Ba3Lu4O9 has a 5.64 eV band gap.

Barium indate (Ba2In2O5) is characterized by a band gap of 2.94 eV.

Take the band gap of BaCd2P2 to be 1.46 eV.

The conduction band of Ba3Si6O12N2 lies about 5.25 eV above its valence band.

Ba2SnSe3F2's band gap is 2.49 eV.

BaHf0.057Zr0.943S3 ($E_g$ = 1.87 eV) is a semiconductor.

For BaRh2, the band gap is zero.

Take the band gap of Ba1.764H2.529I to be around 3.1 eV.

Ba2Ca(BO2)6 possesses a band gap of 6.97 eV.

Ba2As2S4.8Se0.2 is known to have a band gap of around 1.92 eV.